Experimental results

compound	unit cell (experimental)
MgCo2O3 (Fm-3m)	a = 4.25 Å
Ca3Co1.3Ir0.7O6 (R-3c, 300 K)	a = 9.19 Å, c = 10.8 Å